The band gap of Bi4O7 is about 1.82 eV.

For La5Cu6.33O4S7, $E_g$ = 2.0 eV.

CaBi4Ti4O15 possesses a band gap of 3.36 eV.

The conduction band of Bi2Mo2O9 lies 3.1 eV above its valence band.

Ba3Zn6(TeO6)(Si2O7)2 is a wide-gap material with a band gap of around 4.4 eV.

How wide is the band gap in CsLiMoO4? It's approximately 4.2 eV.

For Ca2CuO3, $E_g$ = 1.7 eV.

The accepted value for the band gap of V2PO5 is 0.48 eV.

The band gap in NaLa(WO4)2 amounts to approximately 4.07 eV.

With a band gap of 3.1 eV, ZnTiO3 is a wide-gap material.